Take the bandgap of Hg₅In₂Te₈ to be approximately 0.7 eV. The valence and conduction bands of InAs0.76P0.24 are separated by 0.61 eV. For EuPdIn, the bandgap is zero. InGaZn₉O₁₂ has a wider bandgap (3.02 eV) than HgIn₂Te₄ (0.86 eV). The bandgap in Li₂In₂SiS₆ amounts to 3.61 eV.